Li2In2SiS6
Band gap: 3.61 eV

LN
Band gap: 4.0 eV

Li2CdSiS4
Band gap: 3.76 eV

lithium oxide (Li2O)
Band gap: 8.0 eV

Li2BaSnSe4
Band gap: 2.18 eV

Li4MgGe2S7
Band gap: 4.12 eV

lithium calcium aluminum fluoride (LiCaAlF6)
Band gap: 12.65 eV

lithium platinate (Li2PtO3)
Band gap: 2.3 eV

lithium carbonate
Band gap: 7.5 eV

Li2CoSn3S8
Band gap: 1.36 eV